AuAl₂ is metallic, so its forbidden gap is 0 eV. UAu₂Al is metallic, so its forbidden gap is 0 eV. Ta₃Al has no forbidden gap: it is a metal. What is the forbidden gap of Os₄Al₁₃? It has none, as it is a metal. How wide is the forbidden gap in LaAlO₃? It's approximately 5.6 eV. VAl(TeO₄)₂ exhibits a forbidden gap of approximately 2.9 eV. MoAl₂ has a forbidden gap of 0 eV. It is a metal. UAlRh is a metal, with no forbidden gap. Cu₄Al₃ is a metallic conductor, and has no forbidden gap. What is the forbidden gap of TaAl? It has none, as it is a metal.